GeAs has a 0.8 eV bandgap.

The conduction band of Cu₂GeS₃ lies 1.59 eV above its valence band.